Experiment gives TmPd2Pb (Fm-3m) a unit cell of a = 6.72 Å.

Experiment gives TmAgSn (P-62m, polycrystal) a unit cell of a = 7.264 Å, c = 4.437 Å.

Experiments find that Rb3InP2O8 (P21/c) has a unit cell of 16.43 Å³ per atom.

Experiments find that Nd5Co19B6 (P6/mmm) has a unit cell of a = 5.133 Å.

Experiments find that Ag2CuCrF7 (Imma, powder) has a unit cell of a = 7.21 Å, b = 10.454 Å, c = 7.787 Å.

Experiments find that NbAgSe2O7 (Cmcm, 295 K) has a unit cell of c = 7.363 Å.

Experiments find that Dy4RhMg (F-43m) has a unit cell of a = 13.669 Å.

Experiment gives MnCo1.56Ge0.44 (P63/mmc, powder, hexagonal Laves, 2x2x1 superstructure of MgZn2 type) a unit cell of c = 7.728 Å.

Experiment gives CoNb4Se8 (P63/mmc, 2x2 ordered Co-intercalated 2H-NbSe2, 200 K) a unit cell of a = 6.908 Å, c = 12.329 Å.

Experiments find that Sr2MnGaO5 (Ima2) has a unit cell of a = 16.197 Å, b = 5.526 Å, c = 5.386 Å, 13.39 Å³ per atom.

Experiments find that DyCuAs2 (P4/nmm, powder) has a unit cell of c = 9.847 Å.

Experiment gives NaClO4 (F-43m) a unit cell of a = 7.25 Å, 15.88 Å³ per atom.

Experiment gives CaPSe3 (P21/c) a unit cell of b = 7.519 Å.

Experiment gives Ca2FeP2H8O12 (P-1) a unit cell of 9.40 Å³ per atom.

Experiments find that BiSCl0.752I0.248 (Pnma) has a unit cell of a = 8.108 Å, b = 4.043 Å, c = 9.901 Å.

Experiments find that Cu2H5C3N3O5 (C2/c, 293 K) has a unit cell of 11.02 Å³ per atom.